Band-gap energy
- disilver tungstate (Ag₂WO₄): 3.21 eV
- cupric tungstate: 2.3 eV
- tungstia (WO₃): 2.7 eV
- xenon: 9.3 eV